Sr2GaSbO6 is characterized by a gap of 3.83 eV.

Ca2.5Sr0.5Ti2O7 is a wide-gap material. Its gap is 3.9 eV.

The gap of BaCrO4 is about 2.63 eV.

With a gap of 2.3 eV, K4Ce2Ta10O30 is a semiconductor.